The energy gap of Pb0.8Sn0.2S is around 1.22 eV. BaSn2S5 has an energy gap of 2.35 eV. The valence and conduction bands of sulfur are separated by 2.6 eV. Li2ZnSnS4 is known to have an energy gap of about 2.87 eV.